LaPO4 has a band gap of approximately 8.7 eV.

LaFe4Sb12 is a metal, with no band gap.

Consider Pb0.67La0.22TiO3, which has a band gap of around 3.26 eV.

The conduction band of LaTaON2 lies approximately 2.0 eV above its valence band.